Bandgap
- K2SiF6: 9.6 eV
- K2HgSnSe4: 2.01 eV
- KAgPSe3: 2.39 eV
- KF: 10.8 eV
- KAl0.33Te1.67O6: 2.05 eV
- Na0.3K0.7Ag2PS4: 2.89 eV
- K: 0 eV
- KSb: 0.9 eV
- K2Ag2GeSe4: 2.0 eV
- KBr: 7.4 eV